PbO (Pbcm, powder, 300 K) by measurement -> static permittivity 35
Ba4SrNb4O15 (P-3m1) by measurement -> static permittivity 48
Gd2O3 (Ia-3, film) by measurement -> static permittivity 14
TbMnO3 (Pnma, along c, 5 K) by measurement -> static permittivity 20
Zr3Ti2(PbO3)5 (R3m, 400 nm, along c) by measurement -> static permittivity 390
I (Cmce, middle principal value, 295 K) by measurement -> static permittivity 6
Bi2S3 (Pnma, along b, 300 K) by measurement -> static permittivity 120
Sr3Ti2O7 (I4/mmm, ceramic, Ruddlesden-Popper n=2, 300 K) by measurement -> static permittivity 58
Ba2Mg0.95Zn0.05WO6 (Fm-3m) by measurement -> static permittivity 18
Ge3Bi2O9 (P63/m, polycrystal) by measurement -> static permittivity 9.7
La2Ti2SiO9 (C2/m, powder) by measurement -> static permittivity 28
Ca4PrB3O10 (Cm, along c) by measurement -> static permittivity 10
Cu3B2O6 (P-1, ceramic, triclinic, 293 K) by measurement -> static permittivity 6.4
Sr5Ta3NbO15 (P-3m1) by measurement -> static permittivity 30